Values from experiment

[measured] Fe0.94O (Fm-3m): elastic constant C11 = 217 GPa
[measured] PbMoO4 (I41/a): elastic constant C11 = 109 GPa
[measured] LiAl(SiO3)2 (C2/c): elastic constant C11 = 280 GPa
[measured] Al2SiO4.58F1.42H0.58 (Pnma): elastic constant C11 = 353 GPa
[measured] SrF2 (Fm-3m): elastic constant C11 = 124 GPa
[measured] TiC0.91 (Fm-3m, 300 K): elastic constant C11 = 515 GPa
[measured] K3NaCr2O8 (P-3m1, 295 K): elastic constant C11 = 60 GPa
[measured] Mo5Si3 (I4/mcm): elastic constant C11 = 446 GPa
[measured] Li2O (Fm-3m, 300 K): elastic constant C11 = 202 GPa
[measured] TeO2 (P41212): elastic constant C11 = 56 GPa
[measured] MnO (Fm-3m): elastic constant C11 = 222 GPa
[measured] C (Fd-3m, doped, diamond): elastic constant C11 = 1080 GPa
[measured] Al2SiO5 (Pnnm): elastic constant C11 = 233 GPa
[measured] CuZn (Pm-3m): elastic constant C11 = 129 GPa
[measured] PbTe (Fm-3m, 303.2 K): elastic constant C11 = 108 GPa
[measured] GaPO4 (P3121): elastic constant C11 = 67 GPa